Ca2GeGa2S6O is a wide-gap material. Its bandgap is about 3.15 eV. For Zn0.9Mn0.1Ga2Se4, $E_g$ = 2.34 eV. GaAs0.5Sb0.5 exhibits a bandgap of approximately 0.81 eV. What is the bandgap of Ga0.2In1.8Se3? It is 1.98 eV. GaCuO2 (Pna21) exhibits a bandgap of 1.47 eV. $E_g$(MnGa2Se4) = 2.5 eV.